## Ce2PdGa12 (P4/nbm, with canted moments at the lowest temperatures, down to 0.35 K, by magnetometry and specific heat, on a single crystal)
Measured results
magnetic order: antiferromagnetic

## CrCl3 (R-3, rhombohedral low-temperature phase)
Measured results
magnetic order: antiferromagnetic

## FeBr2 (P-3m1, with ferromagnetic layers stacked antiparallel along c, at low temperature)
Measured results
magnetic order: antiferromagnetic

## Ba3HoRu2O9 (P63/mmc, of the Ho moments, k = (1/2, 0, 0) and (1/4, 1/4, 0), coexisting, at 1.5 K, by neutron diffraction, on a powder, for Ho)
Measured results
magnetic order: antiferromagnetic

## EuAg4In8 (I4/mmm, down to 2 K, by magnetic susceptibility, on ground single crystals)
Measured results
magnetic order: antiferromagnetic

## Ce2InPt2 (P4/mbm)
Measured results
magnetic order: none

## GaFeO3 (Pna21, ceramic, orthorhombic Pc2_1n)
Measured results
magnetic order: ferrimagnetic

## ErP (Fm-3m, with ferromagnetic (111) planes stacked antiparallel, by neutron diffraction, at low temperature)
Measured results
magnetic order: antiferromagnetic

## CaV4Cu3O12 (Im-3)
Measured results
magnetic order: none

## CrI2 (Cmc21, powder, orthorhombic layered, 8 K)
Measured results
magnetic order: antiferromagnetic

## CoHoSn (Pnma, of the Ho moments, by neutron diffraction, on a polycrystal, at low temperature, for Ho)
Measured results
magnetic order: antiferromagnetic

## GdRhIn5 (P4/mmm, tetragonal, 12 K)
Measured results
magnetic order: antiferromagnetic

## MnAlGe (P4/nmm, tetragonal ordered Cu2Sb-type (anti-PbFCl))
Measured results
magnetic order: ferromagnetic

## CeIr3Ge7 (R-3c, rhombohedral ScRh3Si7 type)
Measured results
magnetic order: antiferromagnetic

## BaFe2As2 (I4/mmm, in stripes within each layer, alternating along c, at 5 K, by neutron diffraction, on a powder)
Measured results
magnetic order: antiferromagnetic

## BaCo2(AsO4)2 (R-3, in an incommensurate pattern, at low temperature)
Measured results
magnetic order: antiferromagnetic